| compound | unit cell, experimental |
|---|---|
| Ag2BaGeSe4 (I222) | a = 7.058 Å, b = 7.263 Å, c = 8.263 Å |
| C6H7O2N3 (P21/c, 200 K) | 9.12 Å³ per atom |
| H7C3N6Cl (P21/c, 120 K) | 9.79 Å³ per atom |
| PuGa5Co (P4/mmm) | a = 4.232 Å |
| C9H5F6IN (P-1, 273 K) | 12.74 Å³ per atom |
| Cr0.5W0.5 (Im-3m) | a = 3.024 Å |
| LiPtF6 (R-3, powder, 299 K) | a = 5.027 Å, c = 13.656 Å |
| Ba2CaUO6 (P21/c, powder, 298 K) | a = 6.162 Å, b = 6.118 Å |